Table 2. Bandgap of some solids
Material	Eg (eV)
Tl₂InGaTe₄	0.88
ZnSe0.91Te0.09	2.42
Ti₂Te₂P	0
Pb0.8Sn0.2Te	0.2